{"formula": "GaP (F-43m): Interaction parameter Ω of GaP-GaAs solid solutions, with mixing enthalpy = Ω x(1-x) and positive meaning endothermic; one of four model-dependent literature fits to measured phase boundaries", "source": "measured", "value [kcal/mol]": 0.4}
{"formula": "InAs (F-43m): Regular-solution interaction parameter Omega of zinc-blende (In,Ga)As, where the mixing enthalpy from InAs and GaAs per mole of formula units is Omega x(1-x) at Ga fraction x; positive means mixing is endothermic. Indirect estimate from the measured phase diagram, the highest of three quoted", "source": "measured", "value [kcal/mol]": 3}
{"formula": "CaF2 (Fm-3m): Formation energy of an anion Frenkel pair (a separated F vacancy plus F interstitial, both charged), per mole of pairs; positive is an energy cost. From the intrinsic conductivity at 645-830 °C, taking F vacancies as the carriers", "source": "measured", "value [kcal/mol]": 60}
{"formula": "InP (F-43m): Mixing-enthalpy interaction parameter Omega = dH_mix/[x(1-x)] of disordered zinc-blende In(1-x)Ga(x)P at x = 0.5, per mole of cation-anion pairs, relative to InP and GaP; positive means endothermic mixing. Indirect, from a fit to measured liquidus and solidus lines (third of four quoted experiments)", "source": "measured", "value [kcal/mol]": 3.575}